Experimental results

compound & method & unit cell \\
\hline
LiZnP (F-43m) & experiment & a = 5.76 Å \\
C22H8NiO6S12 (P21/c, 290 K) & experiment & 14.4 Å³ per atom \\
CoC8O2N4H6 (I-42d, 293 K) & experiment & a = 7.41 Å, c = 17.08 Å, 11.2 Å³ per atom \\
Nb0.1Ti0.9S2 (P-3m1) & experiment & a = 3.4 Å, c = 5.71 Å \\